Nb0.875Ti0.125 has a band gap of 0 eV. It is a metal.

For titanium digermanide, the band gap is zero.

Zr0.2Ti0.8S3 possesses a band gap of 1.19 eV.

For titanium(IV) nitride, E_g = 0.93 eV.